The valence and conduction bands of palladium diselenide are separated by about 0.4 eV.

Cs2SnP2Se6 has a bandgap of 2.06 eV.

SnS0.83Se1.17 is known to have a bandgap of approximately 1.53 eV.

Tetraindium triselenide (In4Se3)'s bandgap is around 0.65 eV.